Pb0.88Ge0.12Se
Forbidden gap: 0.28 eV

V2PbO6
Forbidden gap: 2.6 eV